The valence and conduction bands of strontium yttrium niobate are separated by around 3.9 eV. The accepted value for the band gap of SrGeO3 (Pm-3m) is around 2.7 eV. The valence and conduction bands of GdFe2BiO6 are separated by about 1.8 eV. It takes approximately 0.33 eV to lift an electron across the band gap of Ca2NiOsO6. How wide is the band gap in BiOIO3? It's 3.2 eV. Another example is zinc(II) oxide, with a band gap of approximately 3.35 eV. The band gap of Fe1.4Ga0.6O3 is 2.46 eV. The conduction band of cadmium metasilicate lies 5.1 eV above its valence band. What is the band gap of ThSeO? It is approximately 1.65 eV. For NaLa(WO4)2, the band gap is 4.07 eV.